KInSnS4 is a semiconductor. Its band gap is 2.3 eV. Tin sesquisulfide (Sn2S3) is a semiconductor. Its band gap is 1.1 eV. Cs2Sn0.25Ti0.75Br6 and tin(II) bromide (SnBr2) have band gaps of 1.81 and 3.4 eV, respectively. Ag2BaSnSe4 is characterized by a band gap of approximately 1.42 eV. SnCu5 is a metal, with no band gap.